The band-gap energy is 0 eV for UFe₂Si₂, 7.15 eV for Lu₂Si₂O₇, 2.6 eV for Si₆O₃H₆, 4.5 eV for LaN₅Si₃, 0 eV for TaReSi and 0 eV for LaSi₅.